The accepted value for the band gap of CdCr2S4 is 1.6 eV. CdFe2O4 exhibits a band gap of about 2.3 eV. The valence and conduction bands of AgCdAsS3 are separated by around 2.2 eV. For Cd4SiSe6, the band gap is 1.95 eV.